Some typical values of the forbidden gap are 6.26 eV for RbZn₂BO₃Cl₂ and 2.7 eV for Cd₃PCl₃.